CsAgCl2 has a wider gap (4.17 eV) than cesium chlorostannate (3.9 eV). What is the gap of Cs2Ga2Se5? It is 2.08 eV. For CsInSn2Se6, Eg = 1.78 eV. The gap of cesium bismuthide (0.5 eV) is narrower than that of CsZn0.25W1.75O6 (3.5 eV).